BaCu2S2 has a 2.3 eV energy gap. Ba3Zr2S7 exhibits an energy gap of 1.28 eV. Take the energy gap of Sr0.98Ba0.02SnO3 to be approximately 3.97 eV. For BaCu2Ge0.3Sn0.7Se4, the energy gap is around 1.57 eV. With an energy gap of 5.8 eV, barium aluminum oxide is an insulator. Consider Ba3Si6O12N2, which has an energy gap of 5.25 eV. For Ba3Sn0.87Bi2.13Se8, the energy gap is 0.79 eV. The valence and conduction bands of barium copper sulfur fluoride are separated by 3.2 eV. Barium tin oxide has a 3.1 eV energy gap. Ba5In4Te4S7 is a semiconductor. Its energy gap is 2.13 eV.